Table 9. Band-gap energy of some solids
Material	E_g (eV)
Hg₃S₂Cl₂	2.56
Hf₃SeS₅	1.73